composition	band gap (measured) [eV]
Cu2.06Zn1.02Ge0.57Si0.41Se4 (I-4, diffuse reflectance)	1.5